Values from experiment

| formula | elastic constant C66 [GPa], experimental |
|---|---|
| Mg2SiO4 (Pnma, at 300 K, on a single crystal) | 65 |
| TbVO4 (I41/amd) | 13 |
| GaPO4 (P3121) | 22 |